The band gap is 1.0 eV for stannic selenide, 0 eV for CeSn3, 1.71 eV for SnS1.25Se0.75, 0 eV for UCoSn, 1.53 eV for SnS0.83Se1.17, 2.49 eV for Ba2SnSe3F2, 2.3 eV for Nb2SnO6, 2.43 eV for K2Ag2Sn2S6, 3.52 eV for Sr2ZnSn2OS6 and 1.88 eV for BaZnSnSe4.